Zr75Rh25 has a forbidden gap of 0 eV. It is a metal.

SiZr3 has a forbidden gap of 0 eV. It is a metal.

Zirconium is a metal, with no forbidden gap.

Another example is ZnLa2Se4, with a forbidden gap of 1.86 eV.

The forbidden gap in Zn4B6O12Se amounts to approximately 4.42 eV.

KZn2BO3Br2's forbidden gap is about 5.93 eV.